Hf₂Ge
Forbidden gap: 0 eV

Ag₈GeTe₆
Forbidden gap: 0.43 eV